When FeCO3 (R-3c, by Brillouin spectroscopy) is measured, the elastic constant C33 is 125 GPa.
Researchers measured Mn3.019Sn0.981 (P63/mmc, 300 K) and found that its elastic constant C33 is 165 GPa.
When GeO2 (P3121) is measured, the elastic constant C33 is 119 GPa.
Researchers measured PtSe2 (P-3m1, film, layered) and found that its elastic constant C33 is 32 GPa.
Researchers measured CdS (P63mc) and found that its elastic constant C33 is 94 GPa.
When Mo5Si3 (I4/mcm) is measured, the elastic constant C33 is 390 GPa.
When SrBrF (P4/nmm) is measured, the elastic constant C33 is 53 GPa.
Researchers measured AlPO4 (P3121) and found that its elastic constant C33 is 86 GPa.
Researchers measured LiNbO3 (R3c, trigonal ferroelectric, point group 3m, 298 K) and found that its elastic constant C33 is 231 GPa.
Researchers measured C6H6 (Pbca, 250 K) and found that its elastic constant C33 is 6.6 GPa.
When CsCSN (Pnma) is measured, the elastic constant C33 is 28 GPa.
Researchers measured LaF3 (P-3c1) and found that its elastic constant C33 is 222 GPa.